Table 5. Forbidden gap of some solids
Material	$E_g$ (eV)
Li2O	8.0
LuRh4B4	0
Lu3Al5O12	7.0
Cu3LuS3	1.5